Table 2. Gap of some solids
Material	Eg (eV)
platinum(IV) sulfide	0.95
MgMo6S8	0
Hg3S2Cl2	2.56
Ba2As2S5	2.02
EuZrS3	1.09
LaS3Y	2.0